composition	linear thermal expansion coefficient (lab-measured) [10⁻⁶/K]
CrHO2 (Pmn21, 300 to 700 K)	11
Rh (Fm-3m, 293 K)	8.4
Ti3AlCN (P63/mmc, along c, 298 to 1073 K)	11
KLu(WO4)2 (C2/c, powder, along c, 298 to 773 K)	16
VN (Fm-3m, 298 to 1000 K)	9.7
B6P (R-3m, powder, in the basal plane, 298 to 1280 K)	5.7
Ga0.9Fe1.1O3 (Pna21, powder, orthorhombic Pc21n, along c, 300 to 700 K)	7.5
Al1.99Fe0.01SiO5 (P-1, 301 to 1273 K)	8.2
Cr23C6 (Fm-3m, 293 to 1070 K)	10
Be2SiO4 (R-3, along c, 298 to 963 K)	6.4
Bi (R-3m, polycrystal, 298 K)	13
SrY2O4 (Pnma, polycrystal, 99% dense, 300 to 1773 K)	11